The bandgap of SrSn₄ is 0 eV, as it is metallic.

It takes 1.73 eV to lift an electron across the bandgap of Ag₂SrGeS₄.